Eg(Dy2Mo2O7) = 0.17 eV.

The band gap is 3.67 eV in Pb2NbO2(SeO3)2Cl, against 2.15 eV in Cu3TiO4.

The valence and conduction bands of PbSbO2I are separated by approximately 2.48 eV.

Bi12SiO20 is characterized by a band gap of about 3.25 eV.

CuTa2O6 has a 2.4 eV band gap.

Consider LaNbO4, which has a band gap of around 4.35 eV.

What is the band gap of Nd3WO6Cl3? It is 3.66 eV.

Eg(Ba3S(GeOS3)) = 3.63 eV.

Sr2SnO4 has a band gap of about 4.6 eV.